Table 3. Band gap of some solids
Material	$E_g$ (eV)
KCeSiS4	2.68
K6CdTe4	2.51